Table 1. Bandgap of some solids
Material	$E_g$ (eV)
Sn3Th	0
Rb2Sn4S9	2.56